Values from experiment

Researchers measured LiTa3O8 (C2/c) and found that its unit cell is 11.41 Å³ per atom. Researchers measured LiMgFeO3 (Fm-3m) and found that its unit cell is a = 4.181 Å. Researchers measured SiC (F-43m) and found that its unit cell is a = 4.358 Å, 10.35 Å³ per atom. When CuP2H4O4 (Pbca, 270 K) is measured, the unit cell is a = 5.326 Å, b = 6.272 Å, c = 14.259 Å, 10.83 Å³ per atom. Researchers measured Co2Ti0.2V0.8Sn (Fm-3m) and found that its unit cell is a = 6.014 Å. When ScH13Cl2O7 (Pnnm) is measured, the unit cell is a = 8.661 Å, b = 15.678 Å, c = 7.12 Å, 10.51 Å³ per atom. When FeCN2 (P63/mmc, 293 K) is measured, the unit cell is a = 3.269 Å, c = 9.401 Å, 10.87 Å³ per atom. When Cs2Mo7O22 (C2/c) is measured, the unit cell is 15.30 Å³ per atom. When DyGe2Pt (Immm) is measured, the unit cell is a = 4.315 Å, b = 8.71 Å, c = 16.293 Å, 19.14 Å³ per atom. Researchers measured MoO3 (P21/c, powder) and found that its unit cell is b = 7.478 Å. When BaCu2SnSe4 (Ama2, 296 K) is measured, the unit cell is a = 11.101 Å. When Sc0.25Nb0.75Fe2 (P63/mmc, 300 K) is measured, the unit cell is a = 4.866 Å, c = 7.951 Å. Researchers measured ThTe (Pm-3m) and found that its unit cell is a = 3.824 Å, 27.96 Å³ per atom. Researchers measured CdTe0.12S0.88 (F-43m) and found that its unit cell is a = 5.923 Å. When CeCu1.11As2 (P4/nmm) is measured, the unit cell is a = 4.028 Å, c = 10.059 Å. When FeP (Pnma, orthorhombic MnP-type, Pnma setting, 300 K) is measured, the unit cell is a = 5.197 Å, b = 3.099 Å, c = 5.794 Å.